In the laboratory, Mn3WO6 (R3, powder, Ni3TeO6-type, for Mn, 5 K) shows an ordered moment of 4.4 μB.